Hg0.316Cd0.684Se is characterized by an energy gap of 1.03 eV.

Take the energy gap of mercury oxide (HgO) to be 2.2 eV.

How wide is the energy gap in HfS1.2Se0.8? It's 1.66 eV.

Hf₅Ge₃ is a metallic conductor, and has no energy gap.

For hafnium, the energy gap is zero.

Hafnium disilicide has no energy gap: it is a metal.